The band gap is 1.36 eV for Fe₂GeS₄, 3.07 eV for Li₂BaSnS₄, 1.21 eV for GeS0.15Se0.85, 1.95 eV for CdIn₂Se₂S₂, 1.4 eV for KZrCuS₃ and 1.39 eV for ReSeS.